Bi₂Pd(SeO₃)₄ and Hg₃Se₂Cl₂ have band gaps of 2.06 and 3.2 eV, respectively. CsAgPSe₃ exhibits a band gap of 2.55 eV. Titanium(IV) selenide's band gap is around 0.08 eV. For K₂Cu₂Sn₂Se₆, Eg = 1.04 eV. Ga₂SeTe₂ exhibits a band gap of 1.27 eV.